It takes about 2.21 eV to lift an electron across the energy gap of ZnP2 (P41212). ZnMn2O4 is a semiconductor whose energy gap is around 1.7 eV. Another example is Cu2ZnGeS4 (orthorhombic), with an energy gap of 2.1 eV. The energy gap of ZnFe4CoO8 is 1.31 eV.